Band gap
- PbO (tetragonal): 1.9 eV
- SBT (SrBi2Ta2O9): 4.0 eV
- gadolinium orthoaluminate: 7.08 eV
- Cd(SbO3)2: 3.48 eV